Table 1. Gap of some solids
Material	$E_g$ (eV)
BaMg₃SiN₄	4.0
C₁₄H₁₄N₂O₂	2.5
LiSi₂N₃	6.4
Y₃Si₅N₉O	4.0